| Crystal | $E_g$ (eV) |
|---|---|
| Ga4B2O9 | 4.46 |
| SrSn(PO4)2 | 3.76 |
| K2Cd(SeO3)2 | 4.77 |
| Eu2MnGe2S6O | 2.34 |
| cobalt iodate | 3.7 |
| sodium β-alumina | 6.0 |
| Rb3Ti3P5O20 | 3.54 |
| Na2CaV4O12 | 2.92 |
| Zn2In2O5 | 2.9 |
| gadolinium aluminate (GdAlO3) | 7.08 |